## BaNi2As2O8 (R-3, rhombohedral honeycomb layered, hexagonal setting)
Measured results
unit cell: a = 4.94 Å, c = 23.43 Å

## Pb0.94Sr0.06Zr0.53Ti0.47O3 (Cm, pseudotetragonal monoclinic perovskite, 300 K)
Measured results
unit cell: c = 4.115 Å

## EuB2S4 (P21/c)
Measured results
unit cell: 18.42 Å³ per atom

## C3H3O5N5 (P21/c, 298 K)
Measured results
unit cell: 11.43 Å³ per atom

## K5Li2EuF10 (Pnma, 295 K)
Measured results
unit cell: a = 20.554 Å, b = 7.736 Å, c = 6.872 Å, 15.18 Å³ per atom

## Br (Cmce, 80 K)
Measured results
unit cell: a = 6.598 Å, b = 4.493 Å, c = 8.701 Å, 32.25 Å³ per atom

## Mn3Cu0.85Rh0.15N0.92 (Pm-3m, 295 K)
Measured results
unit cell: a = 3.915 Å

## Y2NiMnO6 (P21/c, powder, 295 K)
Measured results
unit cell: a = 5.219 Å, b = 5.548 Å

## Fe0.675Ni0.325 (Fm-3m)
Measured results
unit cell: a = 3.582 Å

## Cr0.177Ni0.823 (Fm-3m)
Measured results
unit cell: a = 3.537 Å

## CuH14C5N2Cl4 (P212121, 298 K)
Measured results
unit cell: a = 8.972 Å, b = 9.945 Å, c = 13.753 Å, 11.80 Å³ per atom

## ZrNiSn (F-43m, powder)
Measured results
unit cell: a = 6.121 Å